Cs2NaLa0.995Ce0.005Br6
Band gap: 5.95 eV

lanthanum lutetium oxide (LaLuO3)
Band gap: 5.6 eV

lanthanum triiodide
Band gap: 3.3 eV

lanthanum carbide (LaC2)
Band gap: 0 eV

CuLaPbS3
Band gap: 1.5 eV

lanthanum(III) hydride (LaH3)
Band gap: 1.87 eV

La2C2I2
Band gap: 0 eV

LaTa3O9
Band gap: 3.87 eV

La2NiGe3
Band gap: 0 eV

lanthanum(III) telluride (La2Te3)
Band gap: 1.4 eV